Some typical values of the band gap are 2.77 eV for Rb2PdC2, 0 eV for cerium dicarbide (CeC2), 0.81 eV for C28H20F4N6, 0 eV for Ti2InC, 0 eV for Cr23C6, 0 eV for PrPt2B2C, 2.2 eV for Al5C3N, 0 eV for Zr2SeC, 4.0 eV for AgCNO and 2.91 eV for C20H6F12N2S2.